Table 8. Band gap of some solids
Material	$E_g$ (eV)
KBa2Ta3O10	3.5
KInSn2S6	2.17
K2Cu2GeS4	2.3
KAg3Se2	1.0